The energy gap in Cu₃YTe₃ amounts to approximately 0.72 eV. Going from CdGa₄Sb₄Te to AgIn₅Te₈ (alloy), the energy gap rises from 0.8 eV to 0.99 eV. Another example is silver(I) telluride, with an energy gap of around 0.06 eV. The valence and conduction bands of Ba₃Ge₂O₄Te₃ are separated by around 2.08 eV. YCuTe₂ has an energy gap of 0.6 eV. MnZnTe₂ has an energy gap of about 2.0 eV. Zinc telluride is known to have an energy gap of around 2.26 eV. The energy gap in Cu0.75Ag0.2InTe2 amounts to 0.93 eV. With an energy gap of around 0.4 eV, BiCuTeO is a narrow-gap material.